Band gap
- Sb4Cl2O5: 3.4 eV
- PrOs4Sb12: 0 eV